Band gap
- Cu₆Si₆O₁₈: 3.52 eV
- copper indium sulfide (CuInS₂): 1.53 eV
- Cu₂MnGeS₄: 2.21 eV
- Cu2GeS2.4Se0.6: 1.57 eV